Chrome carbide has a band gap of 0 eV. It is a metal. Naphthalene's band gap is approximately 5.0 eV.